Take the band gap of Cs4PbCl6 to be around 4.37 eV.

For Pb2Pd, the band gap is zero.

Going from lead magnesium niobate to Pb2Se2O7, the band gap rises from 3.41 eV to 3.49 eV.